Band gap
- LaPt3Si: 0 eV
- uranium trisilicide (USi3): 0 eV
- RuSiTa: 0 eV
- pentamolybdenum trisilicide (Mo5Si3): 0 eV
- cadmium silicon diphosphide (CdSiP2): 2.2 eV
- W5SiB2: 0 eV